For AlP, the bandgap is approximately 2.45 eV.

For Al5C3N, the bandgap is around 2.2 eV.

Take the bandgap of LiAlB14 to be 1.82 eV.

Gd3Al5O12's bandgap is 5.87 eV.

BeAl2O4 exhibits a bandgap of 9.0 eV.

TiAl3 is a metal, with no bandgap.